Some typical values of the band gap are 0 eV for Th₃Al₂ and 0 eV for UAl₃Ni₂.